LiLu(MoO4)2
Band gap: 3.58 eV

AgLu(MoO4)2
Band gap: 3.08 eV

molybdenum(IV) selenide (MoSe2)
Band gap: 1.1 eV

LuMo6Se8
Band gap: 0 eV

Fe2Mo3O8
Band gap: 1.0 eV

Mo3Ge
Band gap: 0 eV